| Compound | $E_g$ (eV) |
|---|---|
| BaSnS₂ | 2.4 |
| barium triselenide (BaSe₃) | 1.6 |